Table 4. Gap of some solids
Material	Eg (eV)
In₄Se₃	0.65
LaIn₃	0
CuIn0.88Ga0.12Se2	1.02
Cu₃Cd₂In₃S₈	1.43
AgInS₂ (chalcopyrite)	1.9
AgInSe₂	1.23
YbIn₅Co	0
AgInTe₂	0.96
Tl₂InGaTe₄	0.88
EuPdIn	0